| Material | Band gap (eV) |
|---|---|
| rubidium germanium trichloride (RbGeCl₃) | 3.9 |
| Rb₂MnP₂Se₆ | 2.41 |
| RbBiGeS₄ | 2.23 |
| rubidium iodide | 6.1 |